MoP is a metallic conductor, and has no band gap.

GeP's band gap is approximately 0.9 eV.